B₂Ru₃Th
Band-gap energy: 0 eV

Sr(RuO₃)₂
Band-gap energy: 0.4 eV